The accepted value for the forbidden gap of Bi2Ga4O9 is 2.75 eV.

The forbidden gap in Bi2TeO5 amounts to 3.21 eV.

The forbidden gap of bismuth tetratitanate is approximately 3.24 eV.

The valence and conduction bands of Bi2BrIO2 are separated by 1.86 eV.